RbH₃(SeO₃)₂
Energy gap: 4.84 eV

NaYbSe₂
Energy gap: 1.9 eV

Ge(SeO₃)₂
Energy gap: 5.27 eV

CsCdGdSe₃
Energy gap: 2.6 eV

CsPbPSe₄
Energy gap: 2.08 eV

CsAgPSe₃
Energy gap: 2.55 eV

Li₅AlSe₄
Energy gap: 3.65 eV

SnSe0.9Te0.1
Energy gap: 0.76 eV

Ba₂AsSbSe₅
Energy gap: 1.43 eV

LaSbSe₂O
Energy gap: 1.0 eV